Reported measurements

| compound | unit cell, experimental |
|---|---|
| CuH12C6N2O5 (P212121, 296 K) | a = 7.98 Å, b = 8.73 Å, c = 13.02 Å, 8.7 Å³ per atom |